The gap in PbTa₂V₂O₁₁ amounts to around 2.24 eV. V₃Au is a metal ($E_g$ = 0 eV).